BaSbPt is a metal, with no bandgap.

Pt3In2 has no bandgap: it is a metal.

Pt3Y7 is a metal, with no bandgap.

For cesium platinum iodide (Cs2PtI6), the bandgap is around 1.3 eV.

What is the bandgap of Pt2Y? It has none, as it is a metal.

UPt2 has no bandgap: it is a metal.